| Compound | $E_g$ (eV) |
|---|---|
| Ag2PbGeS4 | 1.68 |
| GePb4Se5 | 0.35 |
| PbCO3 | 4.4 |
| Pb0.6Ge0.4Se | 0.4 |